Sb2Te3 (R-3m, nanostructure): Zero-pressure slope dω/dP of the upper Eg Raman mode (114.20 cm-1), the linear term of a quadratic fit over the rhombohedral phase up to about 10 GPa; positive means the mode stiffens under pressure | lab-measured | value 2.86 cm-1/GPa
TiS3 (P21/m, monoclinic): II-Ag internal mode (298 cm-1), first listed split component | lab-measured | value 1.82 cm-1/GPa
GeO2 (P3221, powder): Pressure slope of the frequency of the 122 cm-1 E Raman mode of quartz-type GeO2 (positive = stiffens under compression) | lab-measured | value 3.1 cm-1/GPa
BaMoO4 (I41/a, powder): Pressure coefficient dω/dP of the ν2 (unresolved Ag/Bg) MoO4 bending Raman mode at 322 cm-1 in scheelite BaMoO4, under hydrostatic pressure up to about 6 GPa; positive means it stiffens on compression | lab-measured | value 2.54 cm-1/GPa